Experimental results

- Ba3NbFe3Si2O14 (P321, langasite, trigonal): magnetic order (lab-measured) antiferromagnetic
- YMn6Sn6 (P6/mmm, hexagonal, kagome layers, 2 K): magnetic order (lab-measured) antiferromagnetic
- Dy2Ge2Mg (P4/mbm, at low temperature): magnetic order (lab-measured) antiferromagnetic
- PrPd2P2 (I4/mmm, ThCr2Si2-type tetragonal, 2 K): magnetic order (lab-measured) ferromagnetic
- BaFe2S3 (Cmcm, powder, orthorhombic ladder structure, 4 K): magnetic order (lab-measured) antiferromagnetic
- CeAuAl3 (I4mm, tetragonal BaNiSn3 type): magnetic order (lab-measured) antiferromagnetic
- URhSi (Pnma, at 2 K, by magnetisation measurements, on a single crystal): magnetic order (lab-measured) ferromagnetic
- C2CoTb (Amm2, of the Tb moments, at low temperature, for Tb): magnetic order (lab-measured) ferromagnetic
- Ba2LiOsO6 (Fm-3m, at low temperature): magnetic order (lab-measured) antiferromagnetic
- SmFeAsO (P4/nmm, of the Fe moments, with both the Fe and the Sm moments ordered, down to 2 K, by magnetic susceptibility, on a polycrystal, for Fe): magnetic order (lab-measured) antiferromagnetic
- CoO6U2 (P321, multi-sinusoidal, with k = (0, 0, 1/6), at 10 K, by neutron diffraction): magnetic order (lab-measured) antiferromagnetic
- PuPt3 (Pm-3m, down to 2 K, by magnetic susceptibility and resistivity): magnetic order (lab-measured) antiferromagnetic
- GdAg (Pm-3m, by magnetisation measurements): magnetic order (lab-measured) antiferromagnetic
- Ni2MnGe (Fm-3m, L2_1 Heusler, cubic): magnetic order (lab-measured) ferromagnetic
- RuSiU (Pnma, by magnetic and heat-capacity measurements): magnetic order (lab-measured) none
- Ba2CaReO6 (I4/m, at low temperature): magnetic order (lab-measured) antiferromagnetic
- Tb3Cu4Sn4 (Immm, by neutron diffraction, on a powder): magnetic order (lab-measured) antiferromagnetic
- TbNbO4 (C2/c, from the magnetic susceptibility, at low temperature): magnetic order (lab-measured) antiferromagnetic
- UO2 (Pa-3, fluorite-derived, low-temperature ordered phase): magnetic order (lab-measured) antiferromagnetic
- Ni3Sn2S2 (R-3m, by magnetic susceptibility): magnetic order (lab-measured) none
- Be13Eu (Fm-3c, down to 2 K, by magnetic susceptibility and heat capacity, on a single crystal): magnetic order (lab-measured) none
- TlCr5Se8 (C2/m, by magnetic measurements, at low temperature): magnetic order (lab-measured) antiferromagnetic
- ErMn2O5 (Pbam, orthorhombic RMn2O5 type, commensurate magnetic phase, 25 K): magnetic order (lab-measured) antiferromagnetic
- Yb(FeGe)6 (P6/mmm, of the Fe moments, in a collinear A-type pattern, at 10 K, by neutron diffraction, on a single crystal, for Fe): magnetic order (lab-measured) antiferromagnetic
- ZnCr2O4 (Fd-3m, in a non-collinear, commensurate pattern, by neutron scattering, at low temperature): magnetic order (lab-measured) antiferromagnetic
- HoFeO3 (Pna21, orthorhombic distorted perovskite, polar Pbn2_1, 200 K): magnetic order (lab-measured) antiferromagnetic
- UTeAs (I4/mmm, by neutron diffraction, at low temperature): magnetic order (lab-measured) ferromagnetic
- DyCo2Si2 (I4/mmm, of the Dy moments, with ferromagnetic planes stacked antiferromagnetically along c, for Dy): magnetic order (lab-measured) antiferromagnetic
- TmAgSn (P-62m, at 1.72 K, by SQUID magnetometry, on a polycrystal): magnetic order (lab-measured) antiferromagnetic
- Cu2FeSnS4 (I-42m, of the Fe moments, down to 1.4 K, by static and dynamic magnetisation, for Fe): magnetic order (lab-measured) antiferromagnetic
- Cs3CoCl5 (I4/mcm): magnetic order (lab-measured) antiferromagnetic
- BaDy2O4 (Pnma, in up-up-down-down chains, at 0.07 K, by neutron diffraction, on a powder): magnetic order (lab-measured) antiferromagnetic